In the laboratory, Ti0.9661La0.0339O2 (I41/amd, nanostructure) shows a unit cell of a = 3.8 Å, c = 9.43 Å.
In the laboratory, C20H16Br4InS8Se8 (P-1, 293.1 K) shows a unit cell of a = 6.73 Å, b = 8.36 Å, c = 33.55 Å.
According to lab measurements, NaAlF4 (Cmcm) has a unit cell of a = 3.61 Å, b = 14.95 Å, c = 5.26 Å, 11.8 Å³ per atom.
According to lab measurements, TbSb2O4Cl (P4212) has a unit cell of a = 7.79 Å.
According to lab measurements, LuDyV2O8 (I41/amd) has a unit cell of a = 7.09 Å, c = 6.27 Å.
In the laboratory, SmScSi (I4/mmm) shows a unit cell of a = 4.25 Å, c = 15.56 Å, 23.5 Å³ per atom.
In the laboratory, C10H9 (C2, 130 K) shows a unit cell of 9.2 Å³ per atom.
In the laboratory, YLaNi7 (P63/mmc, hexagonal 2H, Ce2Ni7-type) shows a unit cell of a = 5.02 Å, c = 24.36 Å.